SrScCuS₃ is characterized by a band gap of about 2.24 eV. Lanthanum scandium oxide (LaScO₃) is known to have a band gap of approximately 6.0 eV.